Some typical values of the band gap are 0 eV for Ti4Co2O, 1.77 eV for Ba3In2Cu2S2O5, 2.08 eV for ferrous niobate (FeNb2O6) and 2.3 eV for uranium(VI) oxide (UO3).